CsTe₂O₆ has a bandgap of approximately 1.36 eV. ThSeO has a 1.65 eV bandgap. With a bandgap of approximately 3.4 eV, Sb₄Cl₂O₅ is a wide-gap material. The bandgap of NdVO₄ (zircon) is 3.72 eV.